Energy gap
- Gd₂SeO₂: 3.6 eV
- CsH₃(SeO₃)₂: 4.77 eV